Band gap
- Rb4Pb(PSe4)2: 2.22 eV
- Rb2Sn4S9: 2.56 eV